| Crystal | E_g (eV) |
|---|---|
| NaV2O5 | 0.9 |
| Ba3In2Cu2S2O5 | 1.77 |
| CuRhO2 | 1.9 |
| YSO (Y2SiO5) | 6.69 |
| silver indium oxide | 1.92 |
| strontium yttrate | 6.1 |
| InOOH | 3.7 |
| Sr3Sc2Cu2Se2O5 | 2.9 |
| ceric oxide | 3.2 |
| Ag2ZrF2(SeO3)2 | 3.12 |